Chromium gallium carbide has no band gap: it is a metal.

Ag0.5Ga0.5Ge0.5Se2 (E_g = 1.86 eV) is a semiconductor.

Ga0.85In0.15Se has a wider band gap (1.89 eV) than gallium antimonide (GaSb) (0.7 eV).